- MnSi (P213): disappearance of long-range helimagnetic order (helimagnetic to paramagnetic): value (lab-measured) 14.8 kbar
- TiS2 (P-3m1): Applied pressure (compression, not biaxial strain) at which the p-d band gap of TiS2 closes and the semiconductor becomes a semimetal: value (lab-measured) 40 kbar
- SnTe (Fm-3m): Hydrostatic pressure found sufficient (an upper bound) to suppress the polar rhombohedral transition of SnTe and keep it cubic at the lowest temperatures, in a crystal whose transition is at 89 K under 6 kbar: value (lab-measured) 10 kbar
- NiS2 (Pa-3, cubic pyrite): antiferromagnetic metal to paramagnetic metal, from peak of the T^2 resistivity coefficient: value (lab-measured) 76 kbar
- ReO3 (Pm-3m, 50 K): Critical pressure at 50 K above which cubic Pm-3m ReO3 turns into the phase with rotated octahedra (Im-3); Pm-3m is the stable phase below it: value (lab-measured) 2.5 kbar
- CdS (P63mc): Approximate hydrostatic pressure above which wurtzite CdS gives way to the rock-salt phase: value (lab-measured) 28 kbar
- Lu2Si2O7 (C2/m): Pressure at which the triclinic B polymorph of Lu2Si2O7 first appears as pressure is raised, in the pressure-temperature phase diagram mapped over 0-70 kbar and 20-1600 degC. It is a boundary found with heating, not a room-temperature compression threshold; the monoclinic D and tetragonal X polymorphs appear at lower pressures: value (lab-measured) 40 kbar
- HgS (F-43m): Pressure at which zinc-blende HgS with 7% of the Hg replaced by Mn turns into the cinnabar phase on loading; it is up from 12.5 kbar at 2% Mn, so Mn stabilises zinc blende against cinnabar: value (lab-measured) 24.4 kbar
- HgI (I4/mmm, 300 K): Hydrostatic (compressive) pressure at which tetragonal Hg2I2 transforms to its orthorhombic ferroelastic phase at room temperature: value (lab-measured) 9 kbar
- RbCl (Fm-3m): Pressure at which RbCl transforms from the rock-salt (B1) structure to the CsCl-type (B2) structure: value (lab-measured) 4.9 kbar